Zn0.4Mg0.6WO4 is a wide-gap material with a bandgap of about 4.76 eV.

CsTi0.5W1.5O6 exhibits a bandgap of around 3.5 eV.

W2C has a bandgap of 0 eV. It is a metal.

MoWS4 (Eg = 1.4 eV) is a semiconductor.